Q: What unit cell has been measured for C14H7O3 (P21/c)?
A: 10.24 Å³ per atom.

Task: give the experimental result for Cd2Ge7O16 (P-4b2).
Answer: unit cell a = 11.31 Å, c = 4.63 Å, 11.85 Å³ per atom

Q: What unit cell has been measured for Yb2Ge2O7 (Fd-3m)?
A: a = 9.827 Å, 10.78 Å³ per atom.

Task: give the experimental result for Ba2ZrO4 (I4/mmm).
Answer: unit cell a = 4.205 Å, c = 13.587 Å, 17.16 Å³ per atom

Q: What unit cell has been measured for TlFeI3 (Pnma)?
A: a = 9.967 Å, b = 4.241 Å, c = 15.981 Å, 33.77 Å³ per atom.

Q: What unit cell has been measured for EuB2Ir2 (Fddd)?
A: a = 6.014 Å, b = 9.343 Å, c = 10.672 Å, 14.99 Å³ per atom.

Q: What unit cell has been measured for Na2Ca0.004SO4 (Fddd, 298 K)?
A: c = 12.31 Å.

Task: give the experimental result for H9C5SNO3 (P-1, 293 K).
Answer: unit cell 10.39 Å³ per atom

Q: What unit cell has been measured for Ca4HoB3O10 (Cm, powder, 295 K)?
A: a = 8.08 Å, b = 16.014 Å, c = 3.533 Å.

Task: give the experimental result for UBe13 (Fm-3c, powder, NaZn13-type cubic, 300 K).
Answer: unit cell a = 10.256 Å

Task: give the experimental result for EuCd2As2 (P-3m1, powder, trigonal hP5, 100 K).
Answer: unit cell a = 4.432 Å, c = 7.304 Å

Task: give the experimental result for BaAgAs (P63/mmc, powder).
Answer: unit cell a = 4.607 Å, c = 8.915 Å

Q: What unit cell has been measured for ZrH2 (I4/mmm)?
A: a = 3.506 Å, c = 4.455 Å, 9.13 Å³ per atom.

Task: give the experimental result for Cr3Ir (Pm-3n).
Answer: unit cell a = 4.685 Å

Task: give the experimental result for YMnO3 (P63cm, powder, hexagonal, 6 K).
Answer: unit cell a = 6.121 Å, c = 11.4 Å

Task: give the experimental result for VReO4 (P42/mnm).
Answer: unit cell a = 4.636 Å

Task: give the experimental result for AgAu (Fm-3m).
Answer: unit cell a = 4.077 Å

Task: give the experimental result for La0.96Sr0.04GaO3 (Pnma).
Answer: unit cell a = 5.491 Å

Task: give the experimental result for RbFe3H6Se2O14 (R-3m, 100 K).
Answer: unit cell a = 7.402 Å, c = 17.816 Å, 10.84 Å³ per atom

Q: What unit cell has been measured for Mo3H16C3N2O12 (P-1, 291 K)?
A: 9.67 Å³ per atom.

Task: give the experimental result for C3H8PO2 (P-1, 294 K).
Answer: unit cell 9.21 Å³ per atom

Task: give the experimental result for PdRuN9H15O11 (P-1, 150 K).
Answer: unit cell 10.02 Å³ per atom

Task: give the experimental result for Ba2MnO3 (Cc).
Answer: unit cell 17.88 Å³ per atom

Task: give the experimental result for NaC4O6N3H6 (P21/c, 293 K).
Answer: unit cell 10.50 Å³ per atom